| Crystal | Band gap (eV) |
|---|---|
| C26H16 | 1.4 |
| thorium sesquicarbide (Th2C3) | 0 |